PbMo6Se8 has no gap: it is a metal.

Mo3Ge is a metal, with no gap.

The accepted value for the gap of FeZnMo3O8 is 1.2 eV.

Molybdenum monophosphide (MoP) is a metal (Eg = 0 eV).

TbMo6Se8 is metallic, so its gap is 0 eV.

MoRh2 is metallic, so its gap is 0 eV.